| Crystal | Gap (eV) |
|---|---|
| Cu0.88Ga0.815Ge0.17S2 | 2.15 |
| Ga1.04In0.96P2 | 1.9 |
| LiGaSe2 | 3.57 |
| LiGaS2 | 4.15 |